Band gap
- CH4N2O: 6.18 eV
- C20H6F12N2S2: 2.91 eV
- magnesium cobalt hydride: 2.0 eV
- hafnium(III) nitride (HfN): 0 eV